composition, source, value [per unit atomic fraction]
"Rh (Fm-3m): Relative change of the fcc lattice parameter of Rh-Pt solid solutions with composition, (1/a) da/dc, as applied to the alloy with 53 at.% Pt; positive means that the lattice expands as Pt replaces Rh", measured, 0.028